Take the band gap of Li2ZnSnS4 to be approximately 2.87 eV.

Take the band gap of Li2ZnGeSe4 to be 2.5 eV.

Li3Bi possesses a band gap of 0.7 eV.

What is the band gap of Li2GeO3? It is about 6.0 eV.

Li2Ga2GeS6 is known to have a band gap of 3.51 eV.

LiNb3O8 is a wide-gap material. Its band gap is approximately 3.71 eV.

Li2HgSnSe4 exhibits a band gap of about 1.93 eV.

LiMgBi is a narrow-gap material. Its band gap is approximately 0.4 eV.

LiCl is characterized by a band gap of approximately 9.4 eV.

With a band gap of approximately 3.02 eV, LiLa3GeS7 is a wide-gap material.